Measured properties

GeSe2 (P21/c, at 1,009 K) by measurement -> heat of fusion 24 kJ/mol
Mg (P63/mmc) by measurement -> heat of fusion 8.5 kJ/mol
Ga (Cmce, at 302.9 K) by measurement -> heat of fusion 5.58 kJ/mol
LiCl (Fm-3m) by measurement -> heat of fusion 19.8 kJ/mol